| composition | direction of the moments, measured |
|---|---|
| Mn3Sb (Pm-3m, in a triangular pattern, by neutron diffraction) | in the (111) plane |
| LiFe2F6 (P42nm, at liquid-helium temperature, by neutron diffraction, on a powder) | along c |
| CuSe2O5 (C2/c, with the moments slightly canted from it, at 4.2 K, by magnetisation measurements, on a single crystal) | along the 4.9 Å axis |
| Co4Nb2O9 (P-3c1, at 5 K, by neutron diffraction, on a single crystal) | in the basal plane |
| Cr2ErSi2 (I4/mmm, of the Cr moments, by neutron diffraction, for Cr) | along c |
| YMnO3 (P63cm, at 6 K, by neutron diffraction, on a powder) | in the basal plane |
| Fe2B (I4/mcm, below 593 K, from magnetisation curves, on a single crystal) | in the basal plane |
| Fe3Ge (Pm-3m, by magnetisation and Mössbauer spectroscopy) | along [100] |
| HoRhSn (P-62m, at 1.5 K, by neutron diffraction) | along c |
| NdGaO3 (Pnma) | along the 7.7 Å axis |
| TbPtIn (P-62m, with the moments shared among three such axes, at 2 K, by angle-dependent magnetisation, on a single crystal) | along [120] and its equivalents in the basal plane |
| KMnSb (P4/nmm, at 11 K, by neutron diffraction, on a powder) | along c |